The accepted value for the band gap of SrO is 5.8 eV.

The band gap in TiOF2 amounts to approximately 2.97 eV.

With a band gap of 5.8 eV, ZrO2 is an insulator.

Going from Sr3Sc2Cu2S2O5 to (Al0.17Ga0.83)2O3, the band gap rises from 3.14 eV to 4.98 eV.

The valence and conduction bands of Pb2V2Se2O11 are separated by 2.39 eV.

Take the band gap of BaNbO2N to be about 1.7 eV.

For Ba3In2Ag2Se2O5, the band gap is 1.44 eV.

BiPO4 (P21/c) is characterized by a band gap of 3.85 eV.

ZnBi2O6 (Eg = 1.8 eV) is a semiconductor.